The conduction band of TmSbPd lies 0.09 eV above its valence band. The valence and conduction bands of Tl2SiS3 are separated by about 2.6 eV.